Experimental results

formula & method & smallest direct gap [eV] \\
\hline
Sn0.971In0.029S (Pnma, film, optical absorption) & experiment & 1.55 \\
Cu0.8Ag0.2In5S8 (Fd-3m, photoresponse edge of a surface barrier, 300 K) & experiment & 1.68 \\
CaF2 (Fm-3m, far-UV reflectance (Rubloff 1972)) & experiment & 12.1 \\
CeO2 (Fm-3m, nanostructure, diffuse reflectance) & experiment & 3.5 \\
CuSbS2 (Pnma, film, orthorhombic chalcostibite, UV-vis transmittance and reflectance) & experiment & 1.57 \\
BiS0.6Se0.4I (Pnma, film, UV-vis-NIR diffuse reflectance) & experiment & 1.48 \\
In0.5Al0.5P (F-43m, zincblende random alloy, low-temperature optical absorption) & experiment & 2.6 \\
Al0.255Ga0.255In0.49P (F-43m, electroreflectance and photoluminescence, 15 K) & experiment & 2.3 \\
MoTe2 (P63/mmc, roughly, as the A exciton's energy, at an unstated temperature, by spectroscopic ellipsometry, on exfoliated multilayer flakes) & experiment & 1.06 \\
Co(SiP)3 (P21, powder, diffuse reflectance) & experiment & 1.63 \\
GaS (P63/mmc, modulated reflectance at room temperature) & experiment & 2.92 \\
Cs2AgBiBr2.64I3.36 (Fm-3m, optical absorption) & experiment & 2.19 \\
Li3TaO4 (C2/c, diffuse reflectance) & experiment & 4.85 \\
Ge0.75Sn0.25S (Pnma, nanostructure, diffuse reflectance) & experiment & 1.43 \\
WSe2 (P63/mmc, piezoreflectance, 300 K) & experiment & 1.62 \\
Bi2Te2.19Se0.81 (R-3m, infrared ellipsometry, 10 K) & experiment & 0.34 \\
Ga2O3 (R-3c, film, corundum (alpha), UV-Vis optical transmittance, 300 K) & experiment & 5.4 \\
SnS0.85Se0.15 (Pnma, orthorhombic, UV-Vis transmission) & experiment & 1.2 \\
PbIn6Te10 (P3221, optical absorption, 295 K) & experiment & 1.05 \\
GaSe (P-6m2, quoted from Cingolani 1988, 10 K) & experiment & 2.13 \\
SnS (Pnma, photoreflectance, 20 K) & experiment & 1.23 \\
Al0.74Ga1.26O3 (R-3c, rhombohedral corundum alpha phase, Mueller matrix spectroscopic ellipsometry, along c, 300 K) & experiment & 6.65 \\
SrTmCuSe3 (Cmcm, powder, optical absorption) & experiment & 2.33 \\
SnS (Pnma, film, optical absorption) & experiment & 1.27 \\
Cu4O3 (I41/amd, film, tetragonal paramelaconite, UV-vis transmittance and reflectance) & experiment & 1.65 \\
ZnCu2SiSe4 (Pmn21, electrolyte electroreflectance, in the basal plane) & experiment & 2.35 \\
TbMnO3 (Pnma, ellipsometry, 295 K) & experiment & 1.7 \\
Sn0.94Sb0.06S2 (P-3m1, film, optical study) & experiment & 2.55 \\
BN (P63/mmc, film, hexagonal (h-BN), photocurrent spectroscopy, 300 K) & experiment & 6.4 \\
Ge0.58Sn0.42S (Pnma, nanostructure, diffuse reflectance) & experiment & 1.39 \\
Bi0.901Sb0.099 (R-3m, temperature-dependent resistivity) & experiment & 0.01 \\
Fe2O3 (R-3c, powder, hematite (alpha, rhombohedral), UV-Vis absorption) & experiment & 2.04 \\